UAuCu₄ is a metal (E_g = 0 eV). UAlRh is a metal, with no band gap.